Reported measurements

Experiments find that Li0.06Sc0.9Fe0.1F3 (Pm-3m, cubic ReO3-type with Li at the A-site) has a unit cell of a = 3.999 Å.
Experiment gives SmCoAsF (P4/nmm, 293 K) a unit cell of a = 3.955 Å, c = 8.246 Å, 16.13 Å³ per atom.
Experiment gives Ca3PbN (Pm-3m, powder) a unit cell of a = 4.955 Å.
Experiments find that Na3VS2O2 (Pbca) has a unit cell of a = 5.927 Å, b = 17.667 Å, c = 11.627 Å, 19.02 Å³ per atom.
Experiments find that Cs2CrO4 (Pnma) has a unit cell of a = 8.363 Å, b = 6.226 Å, c = 11.135 Å, 20.71 Å³ per atom.
Experiments find that Ti0.98Zn0.02O2 (I41/amd, nanostructure) has a unit cell of a = 3.791 Å, c = 9.5 Å.
Experiments find that AgSbO3 (R-3, powder) has a unit cell of c = 16.692 Å.
Experiments find that LaMg2 (Fd-3m, 295 K) has a unit cell of a = 8.81 Å, 28.49 Å³ per atom.
Experiments find that Au0.698Pd0.318Sn0.984 (P63/mmc) has a unit cell of a = 4.211 Å, c = 5.538 Å.
Experiments find that CrHgPb2O6 (P-1, 293 K) has a unit cell of 16.56 Å³ per atom.
Experiment gives Eu3Ga8 (Immm) a unit cell of a = 4.375 Å, b = 4.408 Å, c = 25.85 Å, 22.66 Å³ per atom.
Experiment gives GdNi8Si3 (C2/c, powder) a unit cell of a = 6.326 Å, b = 13.725 Å, c = 7.495 Å.
Experiments find that BaMo2Se2O11 (Cmc21) has a unit cell of a = 15.883 Å, b = 7.887 Å, c = 7.78 Å.
Experiments find that SrC4O6N8H10 (P-1, 153 K) has a unit cell of 9.76 Å³ per atom.
Experiment gives Ti0.88Nb0.12 (Cmcm) a unit cell of a = 3.047 Å, b = 4.999 Å, c = 4.679 Å.
Experiment gives CsUCrH3O8 (P21/c, 296 K) a unit cell of 15.07 Å³ per atom.
Experiment gives ThB2O5 (C2/c) a unit cell of 12.59 Å³ per atom.
Experiments find that SrLa6OsI12 (R-3) has a unit cell of a = 16.083 Å, c = 11.366 Å, 42.43 Å³ per atom.
Experiments find that CuTi1.7Fe0.3S4 (Fd-3m, 293 K) has a unit cell of a = 10.001 Å.
Experiment gives Al0.18In0.82N (P63mc, film) a unit cell of a = 3.49 Å.
Experiments find that FeSi (P213) has a unit cell of a = 4.483 Å.
Experiment gives KF (Fm-3m) a unit cell of a = 5.347 Å, 19.11 Å³ per atom.
Experiments find that TaBi4ClO8 (Pna21) has a unit cell of a = 28.7 Å, b = 5.504 Å, c = 5.459 Å, 15.40 Å³ per atom.
Experiments find that C8N2ClF3 (P21/c) has a unit cell of 14.86 Å³ per atom.
Experiment gives CaB3H5O8 (P21) a unit cell of 8.30 Å³ per atom.
Experiments find that FeF2 (P42/mnm) has a unit cell of a = 4.694 Å, c = 3.31 Å, 12.16 Å³ per atom.
Experiment gives Sm4RuMg (F-43m, powder) a unit cell of a = 13.847 Å.
Experiment gives GdH11C5O8 (P21/m, 100 K) a unit cell of 9.88 Å³ per atom.
Experiment gives MoO2 (P21/c, monoclinic distorted rutile, (monoclinic setting) a unit cell of b = 4.842 Å.
Experiments find that C17H10FN3O2 (P-1, 293 K) has a unit cell of 10.26 Å³ per atom.
Experiments find that K2PtC6N6 (P-31m, 296 K) has a unit cell of a = 7.393 Å, c = 6.661 Å, 21.02 Å³ per atom.
Experiment gives EuNi5As3 (Cmcm, orthorhombic LaCo5P3-type, 300 K) a unit cell of a = 3.738 Å, b = 12.198 Å, c = 11.824 Å.